NpBe13 is a metallic conductor, and has no energy gap.

NpOs2 has an energy gap of 0 eV. It is a metal.

For NpIr2, the energy gap is zero.

TaNi2Al is a metallic conductor, and has no energy gap.